Laboratory data

## HgTe (F-43m): Upper limit on the change, of either sign, of the nearest-neighbour bond lengths in Hg1-xMnxTe as the Mn content x is varied: they are found constant within this experimental uncertainty (a bound, not a measured shift)
Experimental results
value: 0.01 A

## InCuS2 (I-42d): Lattice constant c of CuInS2 in the metastable tetragonal CuAu-type structure (P-4m2) instead of chalcopyrite (I-42d), for the one-formula-unit cell, whose c corresponds to half the chalcopyrite c; the value itself, not a difference
Experimental results
value: 5.498 A

## AlB2 (P6/mmm, powder, 16 K): In-plane lattice constant a at 16 K of the (0001) AlB2/MgB2 superlattice with one Al plane alternating with one Mg plane (n = 1, ordered MgAlB4, P6/mmm)
Experimental results
value: 3.0444 A

## ReO3 (Pm-3m, 293 K): Average Re-O bond length in the P6322 polymorph of ReO3 at ambient pressure and room temperature, longer than the 1.8735 A of cubic Pm-3m ReO3
Experimental results
value: 1.906 A

## BeO (P63mc): Lattice constant c under 3.8 GPa of hydrostatic pressure (down from 4.3776 Å at ambient pressure)
Experimental results
value: 4.3524 A

## SiO2 (P3221): Lattice constant a of alpha-quartz under 9.89 GPa of hydrostatic compression; it shrinks from 4.91296 A at ambient pressure
Experimental results
value: 4.6105 A

## Mn3Al10 (P63/mmc, 296 K): Ni-Al bond length from Ni on the normally empty 2d site (not an Al site) to its six nearest Al atoms (12k site), in Ni-doped Mn3Al10 of composition Al20Mn5.37Ni1.31 (4.9 at.% Ni) at 296 K
Experimental results
value: 2.2956 A

## LiGaSe2 (I-42d, 296 K): Bond length from the shared Li/Ag site to Se (average over Li and Ag) in chalcopyrite LiGaSe2 with 27.3% of the Li replaced by Ag; longer than the 2.5354 A of the Ag-free crystal
Experimental results
value: 2.5624 A